Take the band gap of Sr2ZnTeO6 to be 4.14 eV.

Li2ZnGeSe4 is characterized by a band gap of 2.5 eV.

For Na2ZnSe2, E_g = 2.9 eV.

What is the band gap of ZnSiAs2? It is around 1.7 eV.